Table 5. Band-gap energy of some solids
Material	Eg (eV)
Li2ZrTeO6	4.06
SmTe	0.63
Rb2TeCl6	2.38
Ce2Te3	1.2
Cd0.245Hg0.755Te	0.14
PbFe2Te4	0.55